| Material | Eg (eV) |
|---|---|
| BaY₂NiO₅ | 2.3 |
| Li0.016Ni0.984O | 3.85 |